FeGa2.724Al0.276
Bandgap: 0.42 eV

Ga₄Fe₃
Bandgap: 0 eV

PrFeO₃
Bandgap: 1.99 eV

Ba₂FeBiS₅
Bandgap: 1.28 eV